Measured properties

Er2Mn2O7 (Fd-3m, powder) | measured | unit cell a = 9.869 Å
H12PdC6S3Cl2 (P212121, 298 K) | measured | unit cell a = 7.563 Å, b = 12.189 Å, c = 12.239 Å, 11.75 Å³ per atom
VO (Fm-3m) | measured | unit cell a = 4.093 Å, 8.57 Å³ per atom
CH4N5Cl (Cc) | measured | unit cell 12.11 Å³ per atom
C20H20AsF6O4S12 (P-1, 293 K) | measured | unit cell 12.47 Å³ per atom
C5H8O2N2 (P21/c, 100 K) | measured | unit cell 8.65 Å³ per atom
KAg2AsO4 (I-42m, 293 K) | measured | unit cell a = 5.903 Å, c = 7.082 Å, 15.42 Å³ per atom
SnSe0.988Cl0.012 (Pnma) | measured | unit cell a = 11.555 Å, b = 4.197 Å, c = 4.378 Å
NaV6O15 (C2/m, monoclinic beta vanadium bronze, average structure, 300 K) | measured | unit cell b = 3.617 Å
C3H2CuN3O2 (C2, 298 K) | measured | unit cell 11.78 Å³ per atom
CsClCu5V2O10 (P-3, trigonal averievite) | measured | unit cell a = 12.724 Å, c = 8.376 Å
BaAlSi4N5O3 (Cmc21, 298 K) | measured | unit cell a = 5.773 Å, b = 13.472 Å, c = 9.485 Å, 13.17 Å³ per atom